MnP₄ (C2/c)
Bandgap: 0.28 eV

cobalt diphosphide (CoP₂)
Bandgap: 0.34 eV

Ga0.51In0.49P
Bandgap: 1.9 eV

Cd₃PCl₃
Bandgap: 2.7 eV